Cu2HgSnSe4
Band gap: 0.17 eV

Hg3Te2Br2
Band gap: 2.7 eV

Hg2Ta2O7
Band gap: 1.8 eV

Hg3S2I2
Band gap: 2.25 eV

Tl2Hg3Se4
Band gap: 1.57 eV

mercury thiochromite (HgCr2S4)
Band gap: 1.4 eV

Hg3Te2UCl6
Band gap: 2.6 eV

CsHgSbSe3
Band gap: 1.65 eV

RbHg
Band gap: 0 eV

quicksilver
Band gap: 0 eV